EuCdGeS4 is characterized by a band gap of about 2.5 eV. Na8Pb2(Ge2S6)2 is known to have a band gap of around 2.43 eV. K2BaP2S6 has a wider band gap (4.1 eV) than Cu2ZnSn0.5Si0.5S4 (1.7 eV).